Table 4. Energy gap of some solids
Material	Eg (eV)
Ag2S (monoclinic)	1.0
Ag2Nb4O11	3.1
Ag2BaSnSe4	1.42
Ag2SrGeS4	1.73
AgBi	0
TaAgSe2O7	3.55